Experimental results

Experiments find that SmFe10Mo2 (I4/mmm, 4.2 K) has a saturation moment per atom of 1.045 μB.
Experiments find that UPSe (I4/mmm, 5 K) has a saturation moment per atom of 0.3433 μB.
Experiments find that V0.05Cr0.95S1.5 (R-3, 5 K) has a saturation moment per atom of 0.048 μB.
Experiments find that HoFe5Al7 (I4/mmm, 2 K) has a saturation moment per atom of 0.1538 μB.
Experiment gives Sr3OsO6 (Fm-3m, film, cubic B-site-ordered double perovskite, 1.9 K) a saturation moment per atom of 0.077 μB.
Experiment gives Tb(HO)3 (P63/m, along c) a saturation moment per atom of 1.286 μB.
Experiments find that MnPtGe (P-62c, powder, 1.8 K) has a saturation moment per atom of 1.1 μB.
Experiment gives Co2TiAl (Fm-3m, 5 K) a saturation moment per atom of 0.1875 μB.
Experiment gives Co2FeSi (Fm-3m, Heusler L2_1) a saturation moment per atom of 1.5 μB.
Experiments find that GdTaO4 (C2/c, powder, 2 K) has a saturation moment per atom of 1.147 μB.
Experiments find that EuCu1.82Sb2 (P4/nmm, in the basal plane, 1.8 K) has a saturation moment per atom of 1.382 μB.
Experiments find that NiFe2O4 (Fd-3m, nanostructure, 5 K) has a saturation moment per atom of 0.315 μB.